{"formula": "Bi2O2(OH)(NO3) (Pna21, ordered orthorhombic polymorph II, Pna21 setting, 100 K)", "source": "measured", "unit cell": "a = 5.39 Å, b = 5.37 Å, c = 17.05 Å"}
{"formula": "YZnAsO (P4/nmm)", "source": "measured", "unit cell": "a = 3.94 Å, c = 8.84 Å"}
{"formula": "U3Sb4 (I-43d)", "source": "measured", "unit cell": "a = 9.11 Å, 27.0 Å³ per atom"}
{"formula": "AsPdSe (P213)", "source": "measured", "unit cell": "a = 6.09 Å, 18.9 Å³ per atom"}
{"formula": "ZrSiS (P4/nmm)", "source": "measured", "unit cell": "a = 3.55 Å, c = 8.07 Å, 17.0 Å³ per atom"}
{"formula": "TmMnO3 (Pnma, powder, orthorhombic perovskite, Pnma setting, 300 K)", "source": "measured", "unit cell": "a = 5.81 Å, b = 7.32 Å, c = 5.23 Å"}
{"formula": "Cr0.6V0.4O2 (P42/mnm)", "source": "measured", "unit cell": "a = 4.53 Å, c = 2.89 Å"}
{"formula": "Mn3Co20B6 (Fm-3m, 6 K)", "source": "measured", "unit cell": "a = 10.5 Å"}